Some typical values of the band gap are 0 eV for PrB₂Rh₂C, 2.6 eV for Pr₂TeO₂, 2.0 eV for PrO₂, 0 eV for PrRu₄Sb₁₂, 0 eV for Pb₄Pt, 0.08 eV for Ce₃Pt₃Sb₄, 2.16 eV for cesium hexachloroplatinate (Cs₂PtCl₆), 0 eV for SrPt₂, 0 eV for SrPt₂As₂ and 0 eV for ScPt₂.